Some typical values of the band gap are 0 eV for NbB, 2.08 eV for FeNb2O6, 4.4 eV for YNbO4, 0 eV for NbBe12, 0.12 eV for GaNb4Se8, 0 eV for NbPbS3, 0 eV for Nb, 1.12 eV for Nb3Cl8, 0 eV for Nb3Ga and 2.75 eV for Bi2GaNbO7.